Y3GaO6 (Eg = 5.49 eV) is an insulator.

CaGaSi is a metal, with no band gap.